Measured properties

Researchers measured GdRh2Si2 (I4/mmm, tetragonal ThCr2Si2 type) and found that its magnetic order is antiferromagnetic.

When CaCuO2 (P4/mmm) is measured, the magnetic order is antiferromagnetic.

Researchers measured Gd2NiMnO6 (P21/c, ceramic, monoclinic double perovskite P21/n) and found that its magnetic order is ferromagnetic.

When LiMnBO3 (P-6, in a chiral pattern with a √3a, 2c magnetic cell, by neutron diffraction, at low temperature) is measured, the magnetic order is antiferromagnetic.

Researchers measured Ni2MnGa (Fm-3m) and found that its magnetic order is ferromagnetic.

When LiYbO2 (I41/amd, powder, tetragonal, stretched diamond Yb lattice, 0.27 K) is measured, the magnetic order is antiferromagnetic.

When MnPt3 (Pm-3m, by magnetisation measurements, on epitaxial films) is measured, the magnetic order is ferromagnetic.

When CdMn7O12 (R-3, in a helix with modulated helicity, at 1.5 K, by neutron diffraction, on a powder) is measured, the magnetic order is antiferromagnetic.

Researchers measured NiBr2 (R-3m, in a helical pattern, at 4.2 K, by inelastic neutron scattering) and found that its magnetic order is antiferromagnetic.

When YFe2 (Fd-3m) is measured, the magnetic order is ferromagnetic.

When ErGaPd (Pnma, with collinear moments, at 1.5 K, by neutron diffraction) is measured, the magnetic order is antiferromagnetic.

Researchers measured CeOs4Sb12 (Im-3, with k = (1, 0, 0), by neutron diffraction, at low temperature) and found that its magnetic order is antiferromagnetic.

Researchers measured MnIr (P4/mmm, with collinear moments) and found that its magnetic order is antiferromagnetic.

When YbIn5Co (P4/mmm, by magnetic susceptibility, on a single crystal) is measured, the magnetic order is none.

When MnVCuO4 (Cmcm, of the Mn moments, by magnetic susceptibility and heat capacity, at low temperature, for Mn) is measured, the magnetic order is antiferromagnetic.

Researchers measured GdNi2 (Fd-3m, with only a small moment on Ni, at low temperature) and found that its magnetic order is ferrimagnetic.

Researchers measured DyPdBi (F-43m, half-Heusler (MgAgAs type)) and found that its magnetic order is antiferromagnetic.

When HoAl3 (R-3m, down to 2 K, by magnetic susceptibility, on an arc-melted polycrystal) is measured, the magnetic order is antiferromagnetic.

Researchers measured UTl3 (Pm-3m, at low temperature) and found that its magnetic order is antiferromagnetic.

Researchers measured PrMn2Si2 (I4/mmm, of the Mn moments, down to 4.2 K, by magnetometry and Mössbauer spectroscopy, for Mn) and found that its magnetic order is antiferromagnetic.

Researchers measured K0.8Fe1.6Se2 (I4/m, sqrt5 x sqrt5 Fe-vacancy-ordered) and found that its magnetic order is antiferromagnetic.

Researchers measured BaMoO3 (Pm-3m) and found that its magnetic order is none.

When GdInPt (P-62m, at 2 K, by magnetisation measurements, on a single crystal) is measured, the magnetic order is ferromagnetic.

When Sr2MoO4 (I4/mmm, down to 2 K, by SQUID magnetometry, on a polycrystal) is measured, the magnetic order is none.